Ca2Al3Si4 has a band gap of 0 eV. It is a metal. CrSi2 (Eg = 0.35 eV) is a narrow-gap material. BaPtSi3 is a metal (Eg = 0 eV). Y4S3(Si2O7) has a wider band gap (3.6 eV) than Mn4Si7 (0.6 eV). The valence and conduction bands of Ca3SiO are separated by about 0.87 eV.